The valence and conduction bands of magnesium metasilicate (MgSiO3) are separated by 8.8 eV.

Another example is Cu6Ge6O24H12, with an energy gap of 3.76 eV.

Calcium niobium oxynitride (CaNbO2N) possesses an energy gap of around 2.0 eV.

Cu6Si6O24H12 has an energy gap of around 3.8 eV.

Sr2CaTeO6 is characterized by an energy gap of about 3.75 eV.

Diantimony tetroxide is known to have an energy gap of 3.26 eV.